Reported measurements

In the laboratory, TiSi2 (Fddd) shows an elastic constant C23 of 38.4 GPa.